The conduction band of EuCu3Fe4O12 lies around 0.12 eV above its valence band.

Cs5Cu3Cl6I2 is a wide-gap material. Its forbidden gap is 3.74 eV.

How wide is the forbidden gap in Cu2.06Zn1.02Ge0.57Si0.41Se4? It's around 1.54 eV.

It takes 2.23 eV to lift an electron across the forbidden gap of CuTaO3.